Cu2Ga2.4ZnS5.6 ($E_g$ = 2.3 eV) is a semiconductor.

Take the bandgap of zinc nitride fluoride to be approximately 2.8 eV.